Reported measurements

Be12Fe (I4/mmm) by measurement -> unit cell a = 7.25 Å
H3C6SO2 (P21/c, 293 K) by measurement -> unit cell 11.2 Å³ per atom
Tl2SiF6 (Fm-3m, powder, 293 K) by measurement -> unit cell a = 8.56 Å
Cu3Sn (Pmmn, 298 K) by measurement -> unit cell c = 4.78 Å
AlCdCl4 (P-1) by measurement -> unit cell c = 9.35 Å
N2H12CuC6O4 (P21/c, 123 K) by measurement -> unit cell 8.4 Å³ per atom
OsB (P-6m2) by measurement -> unit cell a = 2.88 Å, c = 2.87 Å
V2CoO6 (C2) by measurement -> unit cell 11.1 Å³ per atom
YMn2.65Zn15.89In3.46 (Fd-3m, cubic CeCr2Al20 type, 300 K) by measurement -> unit cell a = 14.47 Å
Ta2O5 (C2/c, powder) by measurement -> unit cell a = 12.79 Å, b = 4.85 Å, c = 5.53 Å
Cr3GeN (P-421m) by measurement -> unit cell a = 5.38 Å, c = 4.01 Å, 11.6 Å³ per atom
NaClO3 (P213) by measurement -> unit cell a = 6.55 Å, 14.1 Å³ per atom